E_g(GeSnS₃) = 2.23 eV. The bandgap is 3.94 eV in Li₂SrSiS₄, against 2.31 eV in Mn₂As₄H₃₂S₁₆N₈. GdMo₆S₈ is a metal (E_g = 0 eV). The bandgap in BaScCuS₃ amounts to about 2.06 eV. The bandgap in OsAsS amounts to 1.3 eV. For Ag₂S (monoclinic), the bandgap is around 1.0 eV. Take the bandgap of CdLa₂S₄ to be 2.6 eV. The valence and conduction bands of Ba2As2S4.8Se0.2 are separated by 1.92 eV. Cu₃ScS₃ (E_g = 1.86 eV) is a semiconductor.